BiCoO₃ has a band gap of around 1.7 eV. The band gap in Bi₂W₂O₉ amounts to 3.0 eV. The band gap of BiOBr0.875I0.125 is approximately 2.0 eV. BiSnSbO₆ has a 2.83 eV band gap. The band gap is 2.77 eV in Cs₂BiAgCl₆, against 2.61 eV in TmV₂BiO₈.